Sn7Ru3 is a metal, with no band gap. The band gap of CeRu2Si2 is 0 eV, as it is metallic. Cr5Ru3 is metallic, so its band gap is 0 eV. The band gap in RuS1.95 amounts to approximately 1.36 eV. Another example is RuS1.96, with a band gap of around 1.38 eV. For Ru2Si3 (orthorhombic), Eg = 1.08 eV.